Laboratory data

Experiment gives Cs4Zr3Se14 (C2/c, 153 K) a unit cell of a = 22.826 Å, b = 8.841 Å, c = 14.278 Å.
Experiment gives USi2Ru2 (I4/mmm) a unit cell of a = 4.124 Å, c = 9.582 Å, 16.30 Å³ per atom.
Experiment gives Na3As (P63/mmc) a unit cell of a = 5.088 Å, c = 8.982 Å, 25.17 Å³ per atom.
Experiments find that UOs2 (Fd-3m) has a unit cell of a = 7.514 Å, 17.68 Å³ per atom.
Experiments find that H14PbC6I3N (P21/c, 180 K) has a unit cell of 14.04 Å³ per atom.
Experiments find that Bi0.893Er0.107VO4 (I41/amd) has a unit cell of a = 7.285 Å, c = 6.447 Å.
Experiment gives Ti0.82Nb0.272Al0.908 (P4/mmm) a unit cell of c = 4.06 Å.
Experiments find that MnPd2.73Pt2.27P (P4/mmm, anti-CeCoIn5-type tetragonal, 301 K) has a unit cell of a = 3.887 Å, c = 6.853 Å.
Experiment gives Dy3Ga5O12 (Ia-3d, powder, cubic garnet, 300 K) a unit cell of a = 12.311 Å.
Experiments find that Ba5Er8Zn4O21 (I4/m) has a unit cell of a = 13.702 Å, c = 5.684 Å, 14.04 Å³ per atom.
Experiments find that CuC3N7H8 (P-1, 293 K) has a unit cell of 9.99 Å³ per atom.
Experiments find that WCl4O (I4) has a unit cell of a = 8.48 Å, c = 3.995 Å, 23.94 Å³ per atom.
Experiment gives Ca0.98Cu0.02TiO3 (Pnma, 295 K) a unit cell of b = 7.646 Å.
Experiments find that Y0.2La0.2Nd0.2Sm0.2Tb0.2B6 (Pm-3m, cubic CaB6-type) has a unit cell of a = 4.128 Å.
Experiments find that CaB2Rh2 (Fddd) has a unit cell of a = 5.832 Å, b = 9.24 Å, c = 10.606 Å, 14.29 Å³ per atom.
Experiment gives Na3B7O12 (P-1) a unit cell of 10.55 Å³ per atom.
Experiments find that LuC2 (I4/mmm) has a unit cell of a = 3.563 Å, c = 5.964 Å.
Experiment gives Cu3Sn (Cmcm, 293 K) a unit cell of a = 5.521 Å, b = 47.781 Å, c = 4.334 Å, 14.29 Å³ per atom.
Experiments find that La0.952Gd0.048VO4 (I41/amd, nanostructure) has a unit cell of a = 7.447 Å, c = 6.532 Å.
Experiment gives CaYAlO4 (I4/mmm) a unit cell of a = 3.643 Å, c = 11.871 Å.
Experiment gives Gd2Mn3Cu9P7 (P-6, 173 K) a unit cell of a = 9.598 Å, c = 3.798 Å, 14.43 Å³ per atom.
Experiment gives CrAuS2 (R3m) a unit cell of a = 3.482 Å, c = 21.463 Å, 18.78 Å³ per atom.
Experiments find that Sc3Rh5B2 (P4/mbm) has a unit cell of a = 9.419 Å, c = 3.085 Å.
Experiments find that Hg5GaInTe8 (F-43m) has a unit cell of a = 12.569 Å.